B4.3C
Band-gap energy: 2.09 eV

BaB2O4
Band-gap energy: 6.2 eV

LaRh3B
Band-gap energy: 0 eV

RbBe2BO3F2
Band-gap energy: 8.18 eV

B (β-rhombohedral)
Band-gap energy: 1.56 eV

B6Th
Band-gap energy: 0 eV